Values from experiment

## Fe3Sn (P63/mmc, powder, 5 K): Saturation magnetisation (moment per unit volume) of the ferromagnetic state (Fe spins parallel) at 5 K
Lab-measured results
value: 1.23 MA/m